Measured properties

UAu2 (P6/mmm) by measurement -> unit cell a = 4.756 Å, c = 3.11 Å, 20.31 Å³ per atom
FeH18C2S2N2O12 (P-1, 293 K) by measurement -> unit cell 8.69 Å³ per atom
CuBi0.94Pb0.06TeO (P4/nmm) by measurement -> unit cell a = 4.043 Å, c = 9.572 Å
CoH10C6O5 (Cmce, 125 K) by measurement -> unit cell a = 22.682 Å, b = 7.03 Å, c = 10.427 Å, 9.45 Å³ per atom
V15Fe (Im-3m) by measurement -> unit cell a = 3.011 Å
H2PbC2S2N2Cl2 (P212121, 293 K) by measurement -> unit cell a = 4.112 Å, b = 8.437 Å, c = 22.272 Å, 17.56 Å³ per atom
C6H10O5N6S (P-1, 93 K) by measurement -> unit cell 9.93 Å³ per atom
Co2Ge (P63/mmc) by measurement -> unit cell a = 3.914 Å, c = 5.004 Å
C18H10F3NO6S4 (P-1, 300 K) by measurement -> unit cell 11.74 Å³ per atom
VAu2 (Cmcm) by measurement -> unit cell a = 8.482 Å, b = 4.81 Å, c = 4.684 Å
Ba0.6Sr0.4TiO3 (Pm-3m, film) by measurement -> unit cell a = 3.966 Å
Ca3SbN (Pm-3m, powder) by measurement -> unit cell a = 4.854 Å